Cd0.2945Hg0.7055Te
Bandgap: 0.22 eV

Ga2Te3
Bandgap: 1.1 eV

CdSe0.4Te0.6
Bandgap: 1.4 eV

Cu0.88Ag0.1InTe2
Bandgap: 0.96 eV

SiBiTe3
Bandgap: 0.25 eV

AgInTe2
Bandgap: 0.96 eV